{"formula": "CeNiGe2 (Cmcm, roughly, of the Ce moments, by magnetic susceptibility, on a polycrystal, for Ce)", "source": "lab-measured", "Néel temperature [K]": 4.1}
{"formula": "CeMnGe (P4/nmm, roughly, of the Mn moments, by neutron diffraction, on a powder, for Mn)", "source": "lab-measured", "Néel temperature [K]": 410}
{"formula": "Cu3Bi(SeO3)2O2Br (Pmmn)", "source": "lab-measured", "Néel temperature [K]": 27}
{"formula": "KFeS2 (C2/c, by neutron diffraction and heat capacity)", "source": "lab-measured", "Néel temperature [K]": 250}